Table 8. Band gap of some solids
Material	E_g (eV)
CeIrAl4Si2	0
sodium iridate	0.42
CuIr2S4	0.15
Ir3Y	0
CeIr2B2	0
U3Ir	0